| Crystal | E_g (eV) |
|---|---|
| CoAs2 | 0.35 |
| U2Co3Si5 | 0 |
| LaCo2P2 | 0 |
| FeCo | 0 |
| YbIn5Co | 0 |
| CoSn | 0 |
| BaCo2Al9 | 0 |
| ZrCo2Zn20 | 0 |
| Co4Sc5Si10 | 0 |
| SrCo2Al9 | 0 |